Table 8. Band-gap energy of some solids
Material	E_g (eV)
PrMnO₃	1.0
PrCrO₃	3.2
Pr	0
Pr₂Ru₂O₇	0.25
Pr₂TeO₆	3.7
Pr₂O₃	3.8